Band gap
- bismuth(III) oxychloride (BiOCl): 3.22 eV
- tungstyl chloride (WO2Cl2): 2.8 eV
- potassium lead chloride (KPb2Cl5): 4.79 eV
- LaBi2ClO4: 2.79 eV